Cd3Se3O10
Gap: 4.39 eV

MnCdTe2
Gap: 2.1 eV

cadmium(II) fluoride (CdF2)
Gap: 8.0 eV

CdMo6S8
Gap: 0 eV